Cs3Bi0.96Sb1.04Br9 (Eg = 2.47 eV) is a semiconductor.

PtBiTe is metallic, so its bandgap is 0 eV.